Values from experiment

According to lab measurements, In (I4/mmm) has a unit cell of c = 4.945 Å.

In the laboratory, Ca4PrB3O10 (Cm, 296 K) shows a unit cell of 13.05 Å³ per atom.